## Ga2PdI8 (C2/m)
Lab-measured results
unit cell: 39.67 Å³ per atom

## Co1.9MnGa1.1 (Fm-3m)
Lab-measured results
unit cell: a = 5.778 Å

## CuAsPbS3 (Pmn21)
Lab-measured results
unit cell: a = 7.634 Å

## UH10N2O7 (Pbcn)
Lab-measured results
unit cell: a = 5.789 Å, b = 11.55 Å, c = 11.666 Å, 9.75 Å³ per atom